CdTl2SnSe4 has a 1.39 eV bandgap.

With a bandgap of 1.75 eV, Cd0.89Mn0.11Te is a semiconductor.

Cd0.9432Zn0.0568Te is a semiconductor. Its bandgap is 1.55 eV.

CuCd2InSe4 is characterized by a bandgap of around 1.05 eV.

The bandgap is 3.5 eV in CdGa2O4, against 1.88 eV in Cu2CdGeS3.2Se0.8.

The bandgap of CsCdYSe3 is approximately 2.54 eV.

The accepted value for the bandgap of Cd4GeSe6 is 1.77 eV.

Cd0.2945Hg0.7055Te is characterized by a bandgap of 0.22 eV.

For CdCNi3, the bandgap is zero.